Gap
- SrTiO3: 3.2 eV
- Ti0.77Ge0.23O2: 3.03 eV